The valence and conduction bands of KSnAs are separated by 0.65 eV.

For K2Cd2Te3, $E_g$ = 1.93 eV.

K0.5Bi0.5TiO3 is a wide-gap material with a forbidden gap of 3.01 eV.

K3Sb (α) is a semiconductor whose forbidden gap is 1.1 eV.

KGd(WO4)2 has a wider forbidden gap (4.3 eV) than KBa2SnS4Cl (2.3 eV).